It takes about 8.23 eV to lift an electron across the bandgap of CsBe₂BO₃F₂. Beryllium monosulfide (BeS) (Eg = 5.5 eV) is an insulator. NbBe₁₂ is a metal (Eg = 0 eV). Nb₂Be₁₇ has a bandgap of 0 eV. It is a metal. Take the bandgap of Cd0.99Be0.01Te to be 1.53 eV. Beryllium oxide (BeO) is an insulator whose bandgap is around 10.6 eV. The bandgap of Be₅Os is 0 eV, as it is metallic. The valence and conduction bands of Zn0.59Be0.41Se are separated by around 3.64 eV. NpBe₁₃ is a metal, with no bandgap. Beryllium telluride (BeTe) (Eg = 2.8 eV) is a semiconductor.